[experimental] C23H32N2O4 (C2/c): melting point = 374 K
[experimental] PbCl2 (Pnma): melting point = 774.1 K
[experimental] HfAl2 (P63/mmc): melting point = 1923 K
[experimental] Ce2O3 (Im-3m): melting point = 2483 K
[experimental] PbMoO4 (I41/a, powder): melting point = 1313 K
[experimental] C6Cl6 (P21/c): melting point = 502 K
[experimental] USb (Fm-3m): melting point = 2123 K
[experimental] Li2O (Fm-3m): melting point = 1711 K
[experimental] NbSi2 (P6222): melting point = 2208 K
[experimental] BaGa2GeSe6 (R3): melting point = 1150 K
[experimental] C22H16N2 (P21/c): melting point = 442 K
[experimental] Ga (C2/c, from the heat capacity): melting point = 257 K
[experimental] Mg2GeO4 (Pnma): melting point = 2128 K
[experimental] NaNO2 (Immm, powder): melting point = 554 K
[experimental] C20H26N4O4 (P-1): melting point = 395 K
[experimental] FeCu2SnSe4 (I-42m, polycrystal): melting point = 957 K
[experimental] C2N2S (Pbca): melting point = 335 K
[experimental] RbI (Fm-3m): melting point = 929.1 K
[experimental] InCl (Cmcm): melting point = 498 K
[experimental] Tb2O3 (Im-3m): melting point = 2673 K
[experimental] CdTeMoO6 (P-421m): melting point = 1039 K
[experimental] LaHg2 (P6/mmm): melting point = 1316 K
[experimental] Lu26Ru8In9 (P4/mbm, polycrystal): melting point = 1423 K
[experimental] CsGaS2 (C2/c, powder): melting point = 1373 K
[experimental] Rb2MnP2Se6 (P21/c, powder): melting point = 1054 K
[experimental] C18H38 (P-1): melting point = 301.3 K
[experimental] AgSbSe2 (Fm-3m): melting point = 908 K
[experimental] C6H6O7 (P212121): melting point = 451 K
[experimental] CH4N2S (I4/mcm): melting point = 423 K
[experimental] Ta2O5 (I41/amd, powder): melting point = 2156 K
[experimental] La2O3 (Im-3m, polycrystal): melting point = 2574 K
[experimental] Co(ReO4)2 (P-3m1): melting point = 1089 K